It takes 3.79 eV to lift an electron across the band gap of ThNCl.

ThBe13 is metallic, so its band gap is 0 eV.

For Ir3Th, the band gap is zero.

ThC2 has no band gap: it is a metal.